Ca₂NiOsO₆ has a 0.33 eV band gap.

$E_g$(Cd0.5Ca0.5O) = 2.83 eV.

The band gap of Ca₅(PO₄)₂(SiO₄) is 5.16 eV.

With a band gap of 3.55 eV, Ca₃V₂O₈ is a wide-gap material.